Table 8. Band gap of some solids
Material	E_g (eV)
Cd12Ge17B8O58	4.27
CdGa2S4	3.44
Rb2Au2Cd2S4	2.81
CdSb	0.45
CsCdCl3	4.75
CsCdCeSe3	2.4